Measured properties

Measurements on SbPt (P63/mmc) yield a unit cell of a = 4.13 Å, c = 5.48 Å, 20.2 Å³ per atom.
Measurements on LuNiSb (F-43m) yield a unit cell of a = 6.22 Å, 20.0 Å³ per atom.
By experiment, one obtains for C5H3ClNO (P-1, 90 K) a unit cell of 11.9 Å³ per atom.
By experiment, one obtains for C7H6ClN3O4S2 (P1, 293 K) a unit cell of a = 4.87 Å, b = 6.4 Å, c = 8.98 Å.